Reported measurements

[experimental] Fe (Im-3m): Slope of the mean saturation moment per atom with Cu atomic fraction in iron-rich bcc Fe-Cu solid solutions, i.e. the change in total moment for each Fe atom replaced by Cu (negative: the moment falls, close to simple dilution): value = -2 muB per Cu atom